Band gap
- Ba2As2S4.8Se0.2: 1.92 eV
- arsenic(III) selenide: 2.1 eV
- EuAuAs: 0 eV
- LaPd2As2: 0 eV